The conduction band of Sr₃BiN lies 0.89 eV above its valence band. Sr₂V₂O₇ exhibits an energy gap of around 2.97 eV. SrBi₂O₆ is characterized by an energy gap of 1.93 eV. For Sr₂ZnSn₂OS₆, E_g = 3.52 eV.